Values from experiment

[experimental] Na2Cu3H8Se4O16 (P21/c, 296 K): unit cell = 11.2 Å³ per atom
[experimental] TlTaF6 (R-3, powder): unit cell = a = 7.67 Å
[experimental] MoF3 (Pm-3m): unit cell = a = 3.9 Å, 14.8 Å³ per atom
[experimental] V6O13 (C2/m, 295 K): unit cell = b = 3.68 Å
[experimental] CoB12H36C4N2O32 (P-1, 298 K): unit cell = 9.2 Å³ per atom
[experimental] (NH4)2IrCl6 (Fm-3m, powder): unit cell = a = 9.87 Å
[experimental] CeZnNi2 (P63/mmc, 293 K): unit cell = a = 5.04 Å, c = 16.43 Å, 15.1 Å³ per atom
[experimental] Ti3Si0.5Ge0.5C2 (P63/mmc): unit cell = a = 3.08 Å, c = 17.75 Å
[experimental] YbSe (Fm-3m): unit cell = a = 5.93 Å, 26.1 Å³ per atom
[experimental] SrFeAsF (Cmme, powder, orthorhombic low-temperature phase, 2 K): unit cell = a = 5.67 Å, b = 5.63 Å, c = 8.93 Å
[experimental] Sr2Li3NbN4 (Pnnm, 299 K): unit cell = a = 8.71 Å, b = 9.01 Å, c = 7.01 Å
[experimental] NdFeAsO (P4/nmm, powder, tetragonal ZrCuSiAs type, 300 K): unit cell = a = 3.97 Å, c = 8.58 Å
[experimental] FeSnH12O6F6 (R-3): unit cell = a = 9.83 Å, c = 10.11 Å, 10.8 Å³ per atom
[experimental] Li3PO4 (Pnma): unit cell = a = 10.26 Å, b = 6.07 Å, c = 4.86 Å, 9.5 Å³ per atom
[experimental] Nb13CuO33 (C2/m, 294 K): unit cell = 14.0 Å³ per atom
[experimental] Sc2W3O12 (Pbcn, 100 K): unit cell = a = 13.32 Å, b = 9.59 Å, c = 9.68 Å, 18.2 Å³ per atom